Reported measurements

## YbS (Fm-3m, NaCl type, 300 K): insulator-to-metal transition, closing of the gap between 4f and conduction band
Experimental results
value: 8 GPa

## CeRhIn5 (P4/mmm, tetragonal 115 structure): antiferromagnetic to superconducting ground state, where TN(P) meets Tc(P)
Experimental results
value: 1.95 GPa